It takes approximately 2.35 eV to lift an electron across the bandgap of Cu3TaSe4. Ti3Se4 is a metallic conductor, and has no bandgap. Take the bandgap of Cu1.93Zn0.98Si1.03Se4 to be about 2.22 eV. Another example is PbTe0.6Se0.35S0.05, with a bandgap of 0.31 eV.